- Al12Mo (Im-3): Approximate solid solubility limit of vanadium in Al12Mo, as weight per cent V in the phase, from Al-Mo-V isothermal sections; nearly constant with temperature where the phase exists (sections at 630 and 675 degC): value (lab-measured) 1.5 wt.% V
- TiCr2 (Fd-3m, polycrystal): Approximate solubility limit of V in cubic C15 TiCr2 at 1100 C, in equilibrium with the bcc Ti-Cr-V solid solution; the dissolved V mainly replaces Cr, not Ti: value (lab-measured) 8.6 wt.% V